Laboratory data

## CaAl2Si2H4O10 (Pnma, 215 K)
Measured results
unit cell: a = 13.11 Å, b = 5.85 Å, c = 8.78 Å, 8.9 Å³ per atom